{"formula": "Mg(HO)2 (P-3m1, for ²⁵Mg, by nuclear magnetic resonance, for Mg)", "source": "measured", "quadrupole coupling [MHz]": 3.1}
{"formula": "Rb2CrO4 (Pnma, for ⁸⁷Rb, the larger of two sites' couplings, by nuclear magnetic resonance, on a single crystal, for Rb)", "source": "measured", "quadrupole coupling [MHz]": 9.4}